| Material | Bandgap (eV) |
|---|---|
| S | 2.6 |
| AgBi3S5 | 0.6 |